What is the gap of BaGa2SiSe6? It is approximately 2.88 eV.

With a gap of around 3.9 eV, Li2ZnSiS4 is a wide-gap material.

What is the gap of TiSiRu2? It is about 0.24 eV.

Ce6Si4S17 is a semiconductor with a gap of about 2.56 eV.

The gap of Li2PbSiS4 (2.51 eV) is narrower than that of Lu2Si2O7 (7.15 eV).

K2SiF6 is an insulator with a gap of about 9.6 eV.

Take the gap of Ce3I(SiS4)2 to be approximately 2.92 eV.

SiBiTe3 has a 0.25 eV gap.

CaSiN2 (orthorhombic) is a wide-gap material whose gap is about 4.16 eV.